formula & method & value [1e-6 eV/bar] \\
\hline
CdS (P63mc): Pressure coefficient dEg/dP of the thermal band gap of wurtzite CdS, from intrinsic resistance isobars at two pressures up to 12.7 kbar; positive means the gap widens with pressure (4.0e-6 eV per bar, or 40 meV per GPa) & experiment & 4 \\
Mg2Sn (Fm-3m): Hydrostatic pressure coefficient dEg/dP of the indirect band gap of Mg2Sn (Γ15 valence band to X3 conduction band), from resistivity below 7 kbar near room temperature; positive means the gap widens under pressure & experiment & 4.75 \\
PbSe (Fm-3m, 298 K): Hydrostatic pressure coefficient dEg/dP of the direct L-point band gap of rock-salt PbSe at 298 K (negative: the gap narrows under compression) & experiment & -8.6 \\